## Y2Si2O7 (C2/m, powder): Monoclinic cell angle of Y2Si2O7 in the gamma form (P21/c, two formula units per cell) instead of the C2/m beta form; the absolute value in the P21/c cell, not a difference
Measured results
value: 96.032 degrees

## TiO2 (C2/m, nanostructure): Monoclinic angle beta of TiO2(B) with 3% of Ti replaced by Zr, down from 106.353 degrees in the undoped sample
Measured results
value: 106.29 degrees

## Y2Si2O7 (C2/m): Si-O-Si bridging angle of the Si2O7 group in the zeta form (P21/m) of Y2Si2O7, bent from the straight bridge (180 degrees by symmetry) of the C2/m beta form; the absolute angle, not a difference
Measured results
value: 156 degrees

## MnAu2 (I4/mmm, polycrystal): Turn angle of the spin spiral between neighbouring Mn layers at low temperature under 10 kbar of hydrostatic pressure, down from 45.8 degrees at ambient pressure
Measured results
value: 38 degrees